The accepted value for the band gap of Cu2BaSnS4 is 1.95 eV. Ba5(BO3)3F exhibits a band gap of around 5.3 eV. The accepted value for the band gap of BaFe2S3 is around 0.16 eV. For barium titanate (BaTiO3), the band gap is 3.22 eV. Ba2As1.25Bi0.75Se5 is a semiconductor whose band gap is 1.37 eV. Ba3Sc2Cu2S2O5 exhibits a band gap of 3.27 eV.